TlInGe2Se6 possesses a band gap of around 2.38 eV.

Sn4Se3S is a semiconductor whose band gap is 0.94 eV.

The band gap in KCeSe4 amounts to 1.59 eV.

With a band gap of around 0.64 eV, Ba2Cr4GeSe10 is a semiconductor.